Laboratory data

Task: give the experimental result for H8C5 (P-421c, including the enthalpy of the tetragonal–cubic transformation, at 298 K).
Answer: sublimation enthalpy 62 kJ/mol